The accepted value for the band gap of Dy3GaS6 is about 2.8 eV. The valence and conduction bands of LiGaGe2Se6 are separated by 2.64 eV. In3GaAs4 is a semiconductor with a band gap of 0.57 eV. The accepted value for the band gap of Li0.1Zn0.9Ge1.1Ga0.9N3 is 3.1 eV. What is the band gap of ZrNi2Ga? It has none, as it is a metal. For Cu0.68Ga0.64Ge0.35S2, $E_g$ = 2.3 eV.